Table 9. Band gap of some solids
Material	$E_g$ (eV)
Ir₄Lu₅Si₁₀	0
LuAu	0
PrLuSe₃	1.56
Lu0.5Pr0.5VO4	3.21
LuGe₂	0
Lu0.5Tb0.5VO4	3.0
LuFe₂O₄	0.5
Lu₂Fe₃Si₅	0
Lu0.5Sc0.5FeO3	1.75
Cs2NaLu0.995Ce0.005Br6	6.46